Some typical values of the forbidden gap are 2.6 eV for Tl₂SiS₃ and 2.13 eV for TlErP₂Se₆.